Ge30P16Te8 and KGaGeSe4 have band gaps of 0.62 and 2.32 eV, respectively. Cu2.07Zn1.06Ge0.86Si0.10Se4 has a band gap of 1.36 eV. BaGa2GeS6 is a wide-gap material whose band gap is about 3.26 eV. The band gap of Mn3Ge is 0 eV, as it is metallic. The band gap of Li2SrGeS4 is 3.75 eV.